| Material | Band gap (eV) |
|---|---|
| K6CdTe4 | 2.51 |
| Cs2CdGe3S8 | 3.38 |
| cadmium gallium selenide | 2.43 |
| ZnCdSe2 | 2.1 |
| Cd0.277Hg0.723Te | 0.2 |
| cadmium tetraphosphide | 1.0 |